The conduction band of Bi2InTaO7 lies 2.81 eV above its valence band. CsZr0.5W1.5O6 is a wide-gap material whose bandgap is 3.5 eV. The bandgap of Pb5Ge3O11 is around 3.2 eV. YTaN2O possesses a bandgap of around 2.1 eV. Going from V6O13 to Gd2SiO5, the bandgap rises from 0.12 eV to 5.95 eV.